Reported measurements

PrTlPd (P-62m) | measured | unit cell a = 7.844 Å, c = 3.93 Å, 23.27 Å³ per atom
Nb1.084Ru0.916 (P4/mmm, 295 K) | measured | unit cell c = 3.311 Å